With a forbidden gap of about 2.38 eV, Ba2SnS5 is a semiconductor. Ti0.99Sn0.01O2's forbidden gap is around 3.32 eV. Cu2NiSnSe4 and EuCu2SnSe4 have forbidden gaps of 1.1 and 1.55 eV, respectively. For NaInSnS4, Eg = 2.4 eV. What is the forbidden gap of Cs2Sn0.5Ti0.5Br6? It is 1.82 eV.